CeErS₃ is a semiconductor whose gap is about 1.3 eV.

CsZnErTe₃ (Eg = 2.12 eV) is a semiconductor.

ErNi0.96Sb is a narrow-gap material. Its gap is approximately 0.1 eV.

Dy has a gap of 0 eV. It is a metal.